With a bandgap of 0.5 eV, Eu3In2P4 is a semiconductor.

For europium selenide (EuSe), E_g = 1.8 eV.

Europium orthoniobate exhibits a bandgap of approximately 4.73 eV.

E_g(Eu2CuO4) = 1.7 eV.

The conduction band of trieuropium tetrasulfide lies around 1.7 eV above its valence band.

Eu(CdP)2 (E_g = 1.23 eV) is a semiconductor.